Band gap
- Co(SiP)3: 1.46 eV
- La3Ni4Si4: 0 eV
- Ca0.999Eu0.001MgSi2O6: 7.9 eV
- Li2PbSiS4: 2.51 eV
- Ce5Si3: 0 eV
- HfIrSi: 0 eV
- CeCoSi: 0 eV
- triuranium disilicide: 0 eV
- lutetium pyrosilicate: 7.15 eV
- LaRhSi: 0 eV